Table 9. Band-gap energy of some solids
Material	E_g (eV)
manganese aluminum germanide	0
erbium manganite	1.6